Laboratory data

Ga2Te2Se (F-43m, Hall, 295 K) was studied experimentally, and its electron mobility equals 30 cm²/(V s).

As measured, InAs0.5P0.5 (F-43m, 2e+16 carriers per cm³, Hall, 300 K) is found to have an electron mobility of 5507 cm²/(V s).

As measured, PbSe (Fm-3m, Hall, 295 K) is found to have an electron mobility of 1000 cm²/(V s).

As measured, CdSe (P63mc, drift, 300 K) is found to have an electron mobility of 720 cm²/(V s).

Al0.35Ga0.65N (P63mc, 3.4e+18 carriers per cm³, Hall, 295 K) was studied experimentally, and its electron mobility equals 62 cm²/(V s).

Sr0.991Nd0.009SnO3 (Pnma, film, 330 nm, 1.3e+20 carriers per cm³, Hall, 295 K) was studied experimentally, and its electron mobility equals 73 cm²/(V s).

Sc0.89Al0.11N (Fm-3m, film, 7.9e+20 carriers per cm³, Hall, 295 K) was studied experimentally, and its electron mobility equals 6.7 cm²/(V s).

Si(Bi3O5)4 (I23, drift, 300 K) was studied experimentally, and its electron mobility equals 3.4 cm²/(V s).

As measured, ScN (Fm-3m, 1.2e+18 carriers per cm³, Hall, 295 K) is found to have an electron mobility of 264 cm²/(V s).

InAs0.3Sb0.7 (F-43m, 2.8e+16 carriers per cm³, Hall, 300 K) was studied experimentally, and its electron mobility equals 42000 cm²/(V s).

CoSb2.996Te0.004 (Im-3, 4.9e+18 carriers per cm³, Hall, 295 K) was studied experimentally, and its electron mobility equals 108.8 cm²/(V s).

SnO2 (P42/mnm, 8.5e+15 carriers per cm³, 295 K) was studied experimentally, and its electron mobility equals 260 cm²/(V s).

Ti0.974Ni1.025Sn (F-43m, 88% dense, 1.1e+20 carriers per cm³, Hall, 300 K) was studied experimentally, and its electron mobility equals 18 cm²/(V s).

In0.99Ga0.01As (F-43m, Hall, 300 K) was studied experimentally, and its electron mobility equals 14000 cm²/(V s).

Al0.65Ga0.35N (P63mc, 2.1e+18 carriers per cm³, Hall, 295 K) was studied experimentally, and its electron mobility equals 20 cm²/(V s).

As measured, Cd0.83Zn0.17O (Fm-3m, 100 nm, 5.2e+20 carriers per cm³, Hall, 295 K) is found to have an electron mobility of 62.1 cm²/(V s).

As measured, Cd0.945W0.055O (Fm-3m, film, 6.4e+20 carriers per cm³, Hall, 295 K) is found to have an electron mobility of 22.5 cm²/(V s).

As measured, ZrCo0.91Pd0.09Bi (F-43m, 98.8% dense, 5.2e+20 carriers per cm³, Hall, 295 K) is found to have an electron mobility of 10.3 cm²/(V s).

InGa2N3 (P63mc, 300 nm, 1.7e+19 carriers per cm³, along c, Hall, 295 K) was studied experimentally, and its electron mobility equals 65 cm²/(V s).

As measured, Ba0.994La0.006SnO3 (Pm-3m, 8e+19 carriers per cm³, Hall, 295 K) is found to have an electron mobility of 320 cm²/(V s).

Mg3Sc0.04Sb1.97Te0.03 (P-3m1, Hall, 300 K) was studied experimentally, and its electron mobility equals 76 cm²/(V s).

KAg3Se2 (C2/m, Hall, 300 K) was studied experimentally, and its electron mobility equals 400 cm²/(V s).

Al1.92In2.08Sb3As (F-43m, 1.6e+17 carriers per cm³, Hall, 295 K) was studied experimentally, and its electron mobility equals 700 cm²/(V s).

TlBr (Pm-3m, drift, 295 K) was studied experimentally, and its electron mobility equals 24.2 cm²/(V s).

FeCuS2 (I-42d, polycrystal, 98% dense, 1.4e+19 carriers per cm³, Hall, 295 K) was studied experimentally, and its electron mobility equals 16 cm²/(V s).

As measured, FeS2 (Pa-3, Hall, 300 K) is found to have an electron mobility of 200 cm²/(V s).

ZnGeN2 (P63mc, Hall, 295 K) was studied experimentally, and its electron mobility equals 17 cm²/(V s).

As measured, Zn3N2 (Ia-3, 3.1e+18 carriers per cm³, Hall, 295 K) is found to have an electron mobility of 395 cm²/(V s).

As measured, Bi2SeO2 (I4/mmm, 1e+18 carriers per cm³, in the basal plane, Hall, 300 K) is found to have an electron mobility of 507 cm²/(V s).

KCl (Fm-3m, Hall, 300 K) was studied experimentally, and its electron mobility equals 9 cm²/(V s).

BiSe (P-3m1, 4e+20 carriers per cm³, Hall, 295 K) was studied experimentally, and its electron mobility equals 20 cm²/(V s).

Se (P21/c, drift, 295 K) was studied experimentally, and its electron mobility equals 1.6 cm²/(V s).